Table 8. Bandgap of some solids
Material	Eg (eV)
CsHgNCl₂O₃	3.1
KHgC₄	0
HgS	2.0
HgIBr	2.7
Hg0.85Mn0.15Se	0.41
Hg₃AsSe₄Br	2.1